Cs2TeBr4I2 has an energy gap of about 1.73 eV.

With an energy gap of 0.55 eV, PbFe2Te4 is a semiconductor.

Ce2Te3 exhibits an energy gap of approximately 1.2 eV.

Sc6NiTe2 is a metal ($E_g$ = 0 eV).

With an energy gap of 2.6 eV, Mn3TeO6 is a semiconductor.

Pd1.5Te2 is metallic, so its energy gap is 0 eV.